Cs3Bi2Br4.44I4.56
Band gap: 2.13 eV

Bi4ClI3O4
Band gap: 1.81 eV

Cs3Bi2I6Br3
Band gap: 2.05 eV

Bi4BrI3O4
Band gap: 1.78 eV

Ge38Sb8I8
Band gap: 1.16 eV

Cs2SnI2Cl2
Band gap: 2.62 eV